compound & method & melting point [K] \\
\hline
Rh (Fm-3m) & experiment & 2237 \\
Li3NbO4 (I-43m) & experiment & 1681 \\
Co (Fm-3m) & experiment & 1765 \\
TiBr4 (Pa-3) & experiment & 312 \\
Cl3P (Pnma) & experiment & 180 \\
DyCl3 (C2/m, powder) & experiment & 914 \\
Ta5Si3 (I4/mcm) & experiment & 2823 \\
Cs2HfCl6 (Fm-3m) & experiment & 1093 \\
Ba0.66Sr0.34F2 (Fm-3m) & experiment & 1578 \\
C6H6 (Pbca, polycrystal) & experiment & 278.7 \\
CO (P63/mmc) & experiment & 68.13 \\
YAlO3 (Pnma) & experiment & 2173 \\
GdVO4 (I41/amd, roughly) & experiment & 2070 \\
NiAs (P63/mmc) & experiment & 1241 \\
KCaI3 (Cmcm) & experiment & 797 \\
Li2WO4 (R-3) & experiment & 1010 \\
Li17Sn4 (F-43m) & experiment & 1032 \\
SeO3 (P-421c) & experiment & 392 \\
TlPbI3 (Cmcm) & experiment & 633 \\
TeO2 (P43212) & experiment & 1006 \\
Tm2O3 (P63/mmc) & experiment & 2708 \\
W2C (P63/mmc) & experiment & 3058 \\
SmTl (Pm-3m) & experiment & 1493 \\
Ag2Yb (Imma) & experiment & 934 \\
As2O3 (P21/c) & experiment & 586 \\
NbB2 (P6/mmm) & experiment & 3309 \\
BaS (Fm-3m) & experiment & 2508 \\
C6H4S4 (P-1) & experiment & 392 \\
GeI4 (Pa-3) & experiment & 419 \\
Si2H2O3 (R-3, powder) & experiment & 524 \\
SrMoO3 (Pm-3m, polycrystal) & experiment & 1967 \\
Ca2Sn (Pnma) & experiment & 1613 \\